Sr2PbO4 is characterized by a band gap of 1.75 eV.

For Sm4Se3O4, E_g = 1.9 eV.

CeV2BiO8's band gap is 1.69 eV.

Li2PdO3 is a semiconductor whose band gap is 2.29 eV.

Take the band gap of BaFe2(PO4)2 to be 1.5 eV.

E_g(LuPO4) = 8.27 eV.